Table 6. Band gap of some solids
Material	E_g (eV)
Ag2SnSe3	0.81
AgAlSnSe4	1.85
AgF2	2.2
K2Ag2GeSe4	2.0
Cs2BiAgCl6	2.77
NbAgSe2O7	3.12